compound	melting point (experimental) [K]
NiO (Fm-3m)	2260
Tl5Te3 (I4/mcm)	725
PbClF (P4/nmm)	874
SCl2O (P21/c)	169
SmScO3 (Pnma)	2440
SF4 (P212121)	152
Na3SbSe3 (P213, powder)	870
InBr3 (C2/m)	693
BaTiO3 (P63/mmc)	1880
Eu2O3 (Im-3m)	2620
TeF4 (P212121)	402
V3Si (Pm-3n)	2200
MgI2 (P-3m1)	907
K2Te (Fm-3m)	1190
VB2 (P6/mmm)	3020
MoF5 (C2/m, powder)	319
C3H8O (P21/c)	185
VB2 (P6/mmm)	3020
GdS1.01O0.015 (Fm-3m, 96.2% dense)	2630
KBF4 (Fm-3m)	843
SnS (Cmcm)	1160
Na2WO4 (Fddd)	969
MnO (Fm-3m)	2120
SnCl2 (Pnma)	520